Some typical values of the band-gap energy are 2.91 eV for Ba4Ge3S9Cl2 and 5.68 eV for MgGeO3.